| Crystal | Eg (eV) |
|---|---|
| LiGa0.55In0.45Te2 | 1.84 |
| In3Sn | 0 |
| InTe | 0.22 |
| InNi3 | 0 |
| CePd2In | 0 |
| CuIn0.88Ga0.12Se2 | 1.02 |
| In(OH)3 | 5.15 |
| Cd3In2Te6 | 1.16 |
| NaIn5S8 | 2.4 |
| Hg5In2Te8 | 0.7 |